| Material | Eg (eV) |
|---|---|
| Ba₈Sn₄S₁₅ | 2.31 |
| BaHgSnSe₄ | 1.98 |
| BaPrCuS₃ | 2.1 |
| Ba₃S(GeOS₃) | 3.63 |
| Be₁₃Eu | 0 |
| Be₅Ir | 0 |
| BeSe | 4.2 |
| KBe₂BO₃F₂ | 8.43 |
| BeO | 10.6 |
| CrBe₁₂ | 0 |